It takes 1.77 eV to lift an electron across the forbidden gap of GaSe0.32Te0.68. How wide is the forbidden gap in ZrSe3? It's around 1.1 eV. NaH3(SeO3)2 is characterized by a forbidden gap of 4.95 eV. KHfCuSe3 exhibits a forbidden gap of 1.3 eV. For ZnSe0.91Te0.09, the forbidden gap is approximately 2.42 eV. With a forbidden gap of 2.17 eV, CsGaSe3 is a semiconductor. CsInSn2Se6 has a forbidden gap of around 1.78 eV. MgSe is a wide-gap material whose forbidden gap is 4.05 eV. LaFS0.11Se0.89 (E_g = 2.23 eV) is a semiconductor. Another example is Ba2MnO2Ag1.86Se2, with a forbidden gap of 1.18 eV.